Cu3NaSn2O6 exhibits a band gap of 2.2 eV.

Take the band gap of CuGa3Se5 to be about 1.82 eV.

Sr2CuO3 is characterized by a band gap of approximately 1.5 eV.

With a band gap of 1.97 eV, Nb0.78Ta0.22CuO3 is a semiconductor.